Experimental results

- FeF2 (P42/mnm, powder, 298 K): Approximate pressure at which rutile FeF2 starts to transform to a denser distorted-fluorite phase on compression at 25 C: value (measured) 50 kbar
- Pb (Fm-3m, 295 K): Pressure at which fcc lead transforms to hcp lead at room temperature (hcp is the stable phase above it, fcc below; uncertainty 10 kbar): value (measured) 130 kbar
- Si (Fd-3m): Pressure at which diamond-structure Si transforms to the metallic β-Sn structure on compression at room temperature (±5 kbar): value (measured) 125 kbar
- CuI (F-43m, polycrystal, 295 K): Hydrostatic pressure at which the zinc-blende phase starts to turn into the rhombohedral phase on compression at room temperature (complete at 15 kbar): value (measured) 14 kbar